Table 8. Band-gap energy of some solids
Material	Eg (eV)
Nd₃WO₆Cl₃	3.66
CsSnCl1.5Br1.5	2.26